For LaS0.813Se0.187F, the gap is around 2.53 eV.

LaSeF (P4/nmm) possesses a gap of about 2.2 eV.

Cd2NF is a semiconductor with a gap of about 2.48 eV.

The gap is 3.1 eV in SrCuSF, against 3.0 eV in BaCuSeF.

Zn(OH)F is known to have a gap of 3.6 eV.